Sr3BiN (E_g = 0.89 eV) is a semiconductor.

Consider Sr3SbN, which has a band gap of 1.15 eV.

The band gap in C4H10N2O4 amounts to about 5.1 eV.

Li0.8Zn0.2Ge1.8Ga0.2N3 is characterized by a band gap of 3.54 eV.

For trithorium tetranitride, the band gap is approximately 1.7 eV.

E_g(lutetium(III) nitride) = 1.6 eV.